Values from experiment

Measurements on Tm2O3 (Ia-3, 298.15 K) yield a heat capacity of 117 J/(mol K). By experiment, one obtains for Mn2O3 (Pbca, 298.15 K) a heat capacity of 102 J/(mol K).